Take the energy gap of BaZr0.96Fe0.04O3 to be approximately 3.4 eV. Going from CoTeO4 to Sb5O7I, the energy gap rises from 2.42 eV to 3.3 eV. Another example is nickel chromite (NiCr2O4), with an energy gap of 1.8 eV. With an energy gap of approximately 3.7 eV, yttrium orthovanadate (YVO4) is a wide-gap material. Take the energy gap of Bi6Fe2Ti3O18 to be 2.5 eV. Sodium iridate (Na2IrO3) and YTiO3 have energy gaps of 0.42 and 1.0 eV, respectively. For Pr3IrO7, the energy gap is around 0.5 eV. Erbium manganite (ErMnO3) exhibits an energy gap of around 1.6 eV.